MnC2(SN)2 is a wide-gap material whose band gap is about 4.2 eV.

For AgHgPS4, E_g = 2.63 eV.

For BaBiBS4, the band gap is about 2.34 eV.

It takes 1.05 eV to lift an electron across the band gap of Ag3CuS2.